Reported measurements

Experiment gives CO2 (Pa-3, film, alpha-CO2 (cubic), 65 K) a highest zone-centre phonon of 2344 cm⁻¹.
Experiment gives NaCl (Fm-3m, film) a highest zone-centre phonon of 164 cm⁻¹.
Experiment gives Eu2O3 (C2/m) a highest zone-centre phonon of 579 cm⁻¹.
Experiments find that Cs4Cd(BiCl6)2 (R-3m, powder) has a highest zone-centre phonon of 291 cm⁻¹.
Experiment gives SrO2 (I4/mmm, powder) a highest zone-centre phonon of 865 cm⁻¹.
Experiments find that BaYFeCuO5 (P4/mmm, 300 K) has a highest zone-centre phonon of 675 cm⁻¹.
Experiments find that TiFeBi0.9Sm0.1PbO6 (P4mm) has a highest zone-centre phonon of 687.4 cm⁻¹.
Experiments find that ZnSb (Pbca, orthorhombic) has a highest zone-centre phonon of 195 cm⁻¹.
Experiment gives LaCuO2 (R-3m, 3-layer polytype, powder) a highest zone-centre phonon of 652 cm⁻¹.
Experiments find that Cu3TeS3Cl (R3m, powder) has a highest zone-centre phonon of 359 cm⁻¹.
Experiments find that BeTe (F-43m, film) has a highest zone-centre phonon of 461 cm⁻¹.
Experiments find that Pr2Ir2O7 (Fd-3m, 295 K) has a highest zone-centre phonon of 646.2 cm⁻¹.
Experiments find that GaSe (P-6m2, few layer, 3 layers, layered hexagonal, trilayer, 300 K) has a highest zone-centre phonon of 308 cm⁻¹.
Experiments find that Ca5(IrO4)3 (P-62m, 295 K) has a highest zone-centre phonon of 657.3 cm⁻¹.
Experiment gives MoTe2 (P21/m, monolayer, 1T' monoclinic, 300 K) a highest zone-centre phonon of 270 cm⁻¹.
Experiment gives NaBi(WO4)2 (I41/a) a highest zone-centre phonon of 910 cm⁻¹.